UMn2Ge2
Band gap: 0 eV

Ca3Mn2O7
Band gap: 1.29 eV

Mn3Ge
Band gap: 0 eV

MnP4 (C2/c)
Band gap: 0.28 eV

CaMnGe2O6
Band gap: 3.44 eV

BaMn2Sb2
Band gap: 0.41 eV

manganese selenide (MnSe)
Band gap: 2.5 eV

MnO2 (β)
Band gap: 0.26 eV

YMn2O5
Band gap: 1.21 eV

Mo3Ru
Band gap: 0 eV